Nb₃Ag is a metal, with no energy gap. Nb₃Sb is metallic, so its energy gap is 0 eV. Take the energy gap of K₃Li₂Nb₅O₁₅ to be about 3.2 eV. NbCl₅ is a semiconductor. Its energy gap is around 2.7 eV. KTiNbO₅ is characterized by an energy gap of 3.6 eV. Nb0.875Ti0.125 is a metal, with no energy gap. NbB is metallic, so its energy gap is 0 eV. CeNbO₄ ($E_g$ = 3.25 eV) is a wide-gap material. NbRe has an energy gap of 0 eV. It is a metal. With an energy gap of about 3.97 eV, LiNb0.55Ta0.45O3 is a wide-gap material.